The forbidden gap of Ga2Se0.6Te2.4 is 1.2 eV. Hg₃AsSe₄Br has a wider forbidden gap (2.1 eV) than Tl₄SnSe₄ (1.5 eV). The forbidden gap of Li₅GaSe₄ is 3.2 eV.